Laboratory data

Q: What unit cell has been measured for Ca2VN3 (C2/c, powder, 293 K)?
A: a = 5.595 Å, b = 10.41 Å, c = 11.622 Å.

Q: What unit cell has been measured for Ti0.97Zr0.03O2 (C2/m, nanostructure)?
A: a = 12.255 Å, b = 3.741 Å.